Experimental results

Task: give the experimental result for VBr3 (R-3, rhombohedral BiI3-type, hexagonal setting, 100 K).
Answer: unit cell a = 6.37 Å, c = 18.38 Å

Task: give the experimental result for Ta2Te4Br10O (P-1).
Answer: unit cell 31.2 Å³ per atom

Task: give the experimental result for Lu3Rh2In4 (P-6, powder).
Answer: unit cell a = 7.8 Å, c = 3.63 Å

Task: give the experimental result for Mg2Al4Si5O18 (Cccm).
Answer: unit cell a = 9.73 Å, b = 17.05 Å, c = 9.35 Å, 13.4 Å³ per atom

Task: give the experimental result for Co2Ti0.8V0.2Sn (Fm-3m).
Answer: unit cell a = 6.05 Å

Q: What unit cell has been measured for Y8Co5 (P21/c)?
A: 24.0 Å³ per atom.

Q: What unit cell has been measured for C2H8Br2CdN4S2 (Pnma, 293 K)?
A: a = 13.05 Å, b = 13.54 Å, c = 5.99 Å.

Task: give the experimental result for Sc3In (P63/mmc).
Answer: unit cell a = 6.42 Å, c = 5.18 Å, 23.1 Å³ per atom

Q: What unit cell has been measured for Cs5CeNi2N12O24 (Pn-3)?
A: a = 10.83 Å, 14.4 Å³ per atom.

Q: What unit cell has been measured for ZnS (R3m)?
A: a = 3.83 Å, c = 46.88 Å, 19.9 Å³ per atom.

Q: What unit cell has been measured for LaS (Fm-3m)?
A: a = 5.85 Å.

Task: give the experimental result for CdO (Fm-3m).
Answer: unit cell a = 4.7 Å, 12.9 Å³ per atom

Task: give the experimental result for LaAlGe (I41md, tetragonal, ordered alpha-ThSi2 derivative, 300 K).
Answer: unit cell a = 4.34 Å, c = 14.82 Å

Task: give the experimental result for V2C (Pbcn).
Answer: unit cell a = 4.57 Å, b = 5.74 Å, c = 5.03 Å, 11.0 Å³ per atom

Task: give the experimental result for K3WS3ClO (Pca21).
Answer: unit cell a = 12.51 Å, b = 6.32 Å, c = 12.37 Å, 27.1 Å³ per atom

Q: What unit cell has been measured for BaGd2ZnO5 (Pnma)?
A: a = 12.5 Å, b = 5.78 Å, c = 7.16 Å, 14.4 Å³ per atom.